formula & method & value [Ba fraction x of the Sr sites] \\
\hline
SrSi2 (P4132): Solid solubility limit of Ba in cubic SrSi2: the largest x in Sr1-xBaxSi2 (Ba in place of Sr) that the cubic phase normally takes up; x = 0.19 was reached by spark plasma sintering at 250 MPa and 1023 K & experiment & 0.13 \\